SnSe0.7Te0.3 is a semiconductor with a band gap of approximately 0.64 eV. How wide is the band gap in Hg3Te2Br2? It's 2.7 eV.